Table 6. Energy gap of some solids
Material	$E_g$ (eV)
CdLa₂O₂Se₂	3.3
BaO₃Os	0
Zn₂In₂O₅	2.9
NiO	3.85
BaNb₂O₆	3.77
AlPO₄	8.1
CoTeO₄	2.42
SnO₂	3.6
LaBi₂ClO₄	2.79
Gd₂Sn₂O₇	4.9